Table 8. Band-gap energy of some solids
Material	Eg (eV)
C8H6Cl2N2	3.8
tantalum heminitride (Ta2N)	0
copper thiocyanate (CuSCN)	3.5
K2HC3N3O3	4.94
copper nitride (Cu3N)	1.75
Ni3ZnN	0
magnesium silicon nitride	5.6
Y2Ta2O5N2	2.2
Sr3.00N0.92O0.060Sb1.00	1.15
SrSi6N8	3.6